K₂SrTa₂O₇ has a band gap of 3.8 eV.

Strontium magnesium tungstate (Sr₂MgWO₆) possesses a band gap of approximately 3.6 eV.

Another example is strontium magnesium molybdate (Sr₂MgMoO₆), with a band gap of 2.7 eV.

SrGe₂O₃S₂ has a band gap of approximately 3.73 eV.

Strontium chloride (SrCl₂) possesses a band gap of about 7.5 eV.

$E_g$(SrHgSnS₄) = 2.72 eV.